For La2IOs2, the energy gap is zero. For Ir3La7, the energy gap is zero. Take the energy gap of La5Ti2CuS5O7 to be 1.9 eV. The energy gap in LaTaO2N amounts to 1.9 eV. The conduction band of LaFe0.5Mo0.5O3 lies 2.03 eV above its valence band. La5Rh4 is metallic, so its energy gap is 0 eV.